## Co2TiAl (Fm-3m)
Measured results
saturation moment per atom: 0.185 μB

## V0.9Cr0.1S1.5 (C2/m, 5 K)
Measured results
saturation moment per atom: 0.0136 μB

## Fe1.25Mn0.75CrAl (Fm-3m, 2 K)
Measured results
saturation moment per atom: 0.176 μB

## Sm2MnNiO6 (P21/c, polycrystal, 2 K)
Measured results
saturation moment per atom: 0.51 μB

## PuFe2 (Fd-3m)
Measured results
saturation moment per atom: 1.133 μB

## CoFeCrGe (F-43m, polycrystal, 1.8 K)
Measured results
saturation moment per atom: 0.7625 μB

## CoS2 (Pa-3, cubic pyrite)
Measured results
saturation moment per atom: 0.3 μB

## GdTiO3 (Pnma, 5 K)
Measured results
saturation moment per atom: 1.216 μB

## CeB2Rh3 (P6/mmm, 4.2 K)
Measured results
saturation moment per atom: 0.06333 μB

## CoFeVGe (Im-3m, 100 K)
Measured results
saturation moment per atom: 0.4481 μB